Band-gap energy
- BiBr0.5I0.5: 0.1 eV
- Tl6SeI4: 1.86 eV
- AuTeI: 0.9 eV
- Sn(IO3)4: 3.96 eV
- I: 1.3 eV
- Cs3Bi2Br4.44I4.56: 2.13 eV
- Rb2TeI6: 1.43 eV
- TlI: 2.8 eV
- Cs2PbI2Cl2: 3.04 eV
- CuTe2I: 1.2 eV